For LaRuSn3, the band gap is zero. RuS1.95 is known to have a band gap of approximately 1.36 eV. What is the band gap of MoRuP? It has none, as it is a metal. PuRu2 is a metallic conductor, and has no band gap. RuS1.96 is characterized by a band gap of 1.38 eV. Y3Ru4Ge13 is a metallic conductor, and has no band gap.